Experimental results

InN (P63mc, film): Mean In-N nearest-neighbour bond length with 39.9% of the In in InN replaced by Ga (uncertainty 0.01 A; 2.15 A in pure InN) | measured | value 2.13 A
Ce (Fm-3m): Lattice constant a of orthorhombic Cmcm (alpha-uranium type) alpha'-Ce at 7.5 GPa and room temperature | measured | value 3.0143 A
B (R-3m, 293 K): Hexagonal lattice constant a of alpha-boron under a hydrostatic pressure of 21 GPa at 293 K, down from 4.9065 A at ambient pressure | measured | value 4.762 A
CoSi (P213): Nearest-neighbour Co-Si bond length at room temperature in unsubstituted CoSi, the x = 0 reference of a CoSi1-xGex series; absolute length, +/-0.01 A | measured | value 2.33 A
Li2O (Fm-3m, powder, 295 K): Lattice constant a of anticotunnite (Pnma) Li2O near 50 GPa at room temperature, formed from antifluorite (Fm-3m) whose cubic a is 4.126 A at that pressure | measured | value 4.518 A
Li3P (P63/mmc, powder): Lattice constant c of hexagonal Li3P compressed to 1.54 GPa (the source compares it with an earlier ambient-pressure value of 7.5940 A) | measured | value 7.492 A
NiO (R-3m, film): Cubic rock-salt lattice constant of a NiO film with 15% Fe in place of Ni, unchanged from 4.172 A undoped | measured | value 4.172 A
CdO (Fm-3m, powder, 295 K): Nearest-neighbour Cd-O distance in CdO with 20% of the Cd replaced by Ca, at room temperature (2.347 A in pure CdO) | measured | value 2.355 A
KCu4Se3 (P4/mmm): Approximate thickness along c of the Cu4Se3 double layer when all K is replaced by Cs (isostructural CsCu4Se3), down from about 5.85 A in KCu4Se3 | measured | value 5.63 A
C22H14 (P-1, powder): Lattice constant a (shortest axis) of pentacene at 0.88 GPa hydrostatic pressure, down from 6.256 A at ambient pressure | measured | value 6.189 A
AlPd (Pm-3m, polycrystal, 300 K): Mn-Al nearest-neighbour bond length at 300 K (±0.02 Å) around Mn on the Pd site of B2 AlPd, with nominally half of the Pd replaced by Mn (Al2MnPd) | measured | value 2.62 A
FeSe2 (Pnnm, Pnnm setting): Lattice constant c (along [001], the octahedral chain axis, Pnnm setting) of marcasite-type FeSe2 compressed by a quasi-hydrostatic (not uniaxial) pressure of 8.1 GPa at room temperature, down from 3.5859 A at ambient pressure | measured | value 3.5088 A
P (R-3m, 298 K): Shortest P-P distance between adjacent layers of A7 phosphorus under 9.72 GPa of hydrostatic pressure at 298 K (down from 2.6198 A at 6.05 GPa) | measured | value 2.5658 A
TaSe2 (P63/mmc, 3-layer polytype, powder, 3 K): Lattice constant c (hexagonal axes, three layers per cell) of TaSe2 in the trigonal prismatic 3R form (R3m) at 3 K, against 12.652 Å for the two-layer cell of the 2H form | measured | value 19.121 A
B2Mo (R-3m, 295 K): Lattice constant a (hexagonal axes) of beta-MoB2 compressed to 60 GPa at room temperature, down from 3.010 A at 0.3 GPa | measured | value 2.88 A
TiO2 (P42/mnm, powder): Approximate Rh-O nearest-neighbour bond length around Rh on the Ti site, in rutile with 5% of Ti replaced by Rh | measured | value 2 A
GeS2 (I-42d): Lattice constant c of GeS2 when it takes the HgI2-type P42/nmc structure (high-pressure phase GeS2-III, Z = 2) in place of I-42d; the value of the P42/nmc phase itself, not a difference | measured | value 10.975 A
CaF2 (Fm-3m, nanostructure): Er-Ca second-shell distance around Er3+ on the Ca site in CaF2 with 5 mol% Er (12 Ca neighbours), close to the host's Ca-Ca distance | measured | value 3.93 A
MgCO3 (R-3c, powder): Octahedral cation-oxygen bond length, averaged over Mg and Cd, with 10% of the Mg in MgCO3 replaced at random by Cd (2.099 Å in pure MgCO3 in the same work) | measured | value 2.122 A
Mo3S4 (R-3): Rhombohedral cell edge (the value itself, not a change) of Mo6S6Br2, which is Mo6S8 with one S atom in four replaced by Br; R-3 in rhombohedral axes, angle 94.43 degrees | measured | value 6.503 A
NiAs (P63/mmc): Lattice constant c of the orthorhombic Cmc21 superstructure of NiAs at room temperature (the same axis as c of the hexagonal P63/mmc subcell) | measured | value 5.034 A
NaAlSi (P4/nmm, powder, 295 K): Al-Si bond length at 0.25 GPa and room temperature (absolute value; lowest point of a compression run, in which the bond shortens) | measured | value 2.5983 A
RuO2 (P42/mnm, powder): Length of the four longer Co–O bonds around Co on the Ru site of rutile RuO2 with 20% of the Ru replaced by Co (±0.02 Å, reported not to vary from 5 to 20% Co); the matching Ru–O bond of undoped RuO2 is given as 1.99 Å | measured | value 1.93 A
Nb3Sn (Pm-3n, polycrystal): Distance from a Ta dopant on the Nb site to its 8 Nb neighbours in adjacent chains, in Nb3Sn with 2.37 at.% Ta and 25.2 at.% Sn (that Nb-Nb distance in undoped Nb3Sn by the same method: 3.241 Å) | measured | value 3.24 A